Measured properties

- SrBPO5 (P3121): Eu2+ absorption energy (experimental) 3.49 eV
- NaCl (Fm-3m): Eu2+ absorption energy (experimental) 3.02 eV